Measured properties

[experimental] Sr3NbFe3Si2O14 (P321, powder, for Fe, 1.8 K): ordered moment = 3.87 μB